NaBi3O4Cl2 has a 3.04 eV energy gap.

Ag0.65Bi0.45I2 is known to have an energy gap of approximately 1.5 eV.